SrCdSnS4 is a semiconductor whose band gap is around 2.05 eV.

The accepted value for the band gap of SnS0.8Se1.2 is approximately 1.53 eV.

The valence and conduction bands of CdS (wurtzite) are separated by about 2.42 eV.

Cu3Cd2In3S8 is a semiconductor. Its band gap is 1.43 eV.

The band gap of RuAs2 is approximately 0.8 eV.

RuBe2 is metallic, so its band gap is 0 eV.

The band gap of B4Ru4Y is 0 eV, as it is metallic.

NbRuB is a metal, with no band gap.

The band gap of Ru2Zr is 0 eV, as it is metallic.

Ru7B3 is a metal, with no band gap.